Experimental results

Pd (Fm-3m, polycrystal, 273 K): Fractional decrease of the electrical resistance of a Pd wire, (R0 - R)/R0, on going from 1 atm to a hydrostatic pressure of 2075 atm (0.210 GPa) at 273 K, not corrected for the wire's change of dimensions; positive means the resistance falls | experimental | value 45.95 1e-4 (fraction of R0)